Reported measurements

Experiments find that MgAgSb (I-4c2, polycrystal, 4.5e+19 carriers per cm³, Hall, 303 K) has a hole mobility of 60 cm²/(V s).
Experiment gives PbS (Fm-3m, 295 K) a hole mobility of 600 cm²/(V s).
Experiment gives AgSbTe2 (Fm-3m, 99.9% dense, 1.4e+20 carriers per cm³, Hall, 300 K) a hole mobility of 16 cm²/(V s).
Experiment gives Sr(ZnSb)2 (P-3m1, polycrystal, 1.5e+19 carriers per cm³, Hall, 300 K) a hole mobility of 95 cm²/(V s).